Na8Eu2(Ge2S6)2
Band gap: 2.15 eV

Na3Si17
Band gap: 0 eV

NaSbTe2
Band gap: 0.47 eV

NaSnAs
Band gap: 0.65 eV

Na2SrSiS4
Band gap: 3.87 eV

NaK3Sn3Se8
Band gap: 2.2 eV

Cs2NaY0.997Ce0.003Br6
Band gap: 6.16 eV

NaScTe2
Band gap: 1.2 eV

NaAsSe2
Band gap: 1.87 eV

NaIn5S8
Band gap: 2.4 eV